ZrW2O8 has a band gap of around 4.0 eV.

The band gap of Nb0.78Ta0.22CuO3 is 1.97 eV.

The band gap of Li2TiTeO6 is 3.67 eV.

Consider YZnAsO, which has a band gap of around 1.9 eV.

The valence and conduction bands of Pb3Nb4O13 are separated by 2.95 eV.

Fe(IO3)3 exhibits a band gap of approximately 2.1 eV.